Take the forbidden gap of Zn0.11Cd0.89Se to be 1.82 eV. Take the forbidden gap of GeS0.15Se0.85 to be approximately 1.21 eV. Calcium monoselenide (CaSe) is characterized by a forbidden gap of approximately 3.85 eV. In4SnSe4 has a 1.6 eV forbidden gap.